YCu₂ is a metal, with no energy gap.

What is the energy gap of YCrB₄? It is approximately 0.2 eV.